How wide is the band gap in Hg3AsS4Br? It's 2.43 eV. Cs2AgBr2I is a wide-gap material whose band gap is 3.53 eV. The band gap of Cs2SnI3.18Br2.82 (1.52 eV) is narrower than that of RbPb2Br5 (3.51 eV). The band gap is 2.7 eV in Hg3Te2Br2, against 2.3 eV in CsSn0.28Ge0.72Br3.